Table 6. Band-gap energy of some solids
Material	Eg (eV)
ErMnO₃	1.6
La₂MnNiO₆	1.4
Sr₂MnGe₂OS₆	3.2
MnCd₄Te₅	1.72
Mn(BiTe₂)₂	0.17
MnGe	0
Ca₅MnPb₃	0
MnC₂(SN)₂	4.2
MnF₂	9.0
Zn0.12Mn0.88Ga2Se4	2.65